LiTa3(Bi2O7)2 is a wide-gap material whose energy gap is 3.5 eV. For Sr0.97La0.03TiO3, $E_g$ = 3.12 eV. Sr2IrO4 possesses an energy gap of 0.62 eV. Sr2SiS4 and Sr2Si5N8 have energy gaps of 4.35 and 4.68 eV, respectively. The accepted value for the energy gap of Sr3GeOSe4 is around 3.52 eV.